For Cu₆PS₅Cl, $E_g$ = 2.22 eV. The gap in Ge₂SeS amounts to 1.28 eV. The gap in GaS0.37Se0.63 amounts to 2.24 eV. It takes about 2.9 eV to lift an electron across the gap of KSbP₂S₆.